Laboratory data

- InP (F-43m): Change in the E0 + Delta_SO transition energy (spin-orbit split-off valence band to conduction band, not the fundamental gap) of InP1-xBix per 1% of P atoms replaced by Bi, for x up to 0.034 (negative: the energy falls as Bi is added): value (lab-measured) -13 meV per % Bi
- GaSb (F-43m, film, 300 K): decrease of the band gap per 1% of Sb replaced by Bi, up to 5% Bi: value (lab-measured) 36 meV per % Bi